CuGa0.95In0.05Se2
Bandgap: 1.65 eV

CaGa2S4
Bandgap: 4.2 eV

Ga1.4In0.6O3
Bandgap: 3.98 eV

GaPO4
Bandgap: 7.1 eV